Tb4Ti(SeO)4 possesses a band gap of 0.33 eV.

The band gap in Cs6Sn2Se4(PSe5)2 amounts to about 2.09 eV.

Eg(AISe) = 1.23 eV.

Take the band gap of Ga2SeTe2 to be 1.27 eV.